hafnium mononitride
Band gap: 0 eV

Pd2HfAl
Band gap: 0 eV

hafnium trialuminide
Band gap: 0 eV

hafnium oxide (HfO2)
Band gap: 5.8 eV